Fe₃C is a metallic conductor, and has no bandgap. The bandgap of CeNi₂B₂C is 0 eV, as it is metallic. Consider C₂H₈CdI₂N₄S₂, which has a bandgap of 3.83 eV. For KSrCO₃F, the bandgap is 6.36 eV. The bandgap in Ni(CN)₂ amounts to about 2.0 eV. Nb₂SC is metallic, so its bandgap is 0 eV.